Forbidden gap
- CaBi₂: 0 eV
- CaCsFe₄As₄: 0 eV